Table 3. Bandgap of some solids
Material	Eg (eV)
FePSe3	1.3
P (black)	0.3
ScV0.5P0.5O4	3.46
MgSiP2	2.03
LuPO4	8.27
CeFe4P12	0.13
Tl3PS4	2.2
ScV0.1P0.9O4	4.24
P3Pd7	0
Eu3In2P4	0.5